KLaTiO4 has a band gap of around 4.09 eV. The band gap of KClO3 is approximately 8.0 eV. KH3(SeO3)2 is known to have a band gap of about 4.88 eV. The band gap in KBr amounts to 7.4 eV. E_g(KP15) = 1.8 eV. KCu3S2 has a 1.46 eV band gap.